What is the energy gap of Ir6In32S21? It is 1.48 eV. The energy gap in nickel phosphorus trisulfide amounts to around 1.6 eV. Gadolinium sulfofluoride (GdSF) exhibits an energy gap of about 2.53 eV. The conduction band of Cu3TbS3 lies around 1.62 eV above its valence band.